Cs₂CdSn₃Se₈
Bandgap: 2.16 eV

gadolinium stannate
Bandgap: 4.9 eV

Sn₃PO₅F
Bandgap: 3.62 eV

SrNiSn₃
Bandgap: 0 eV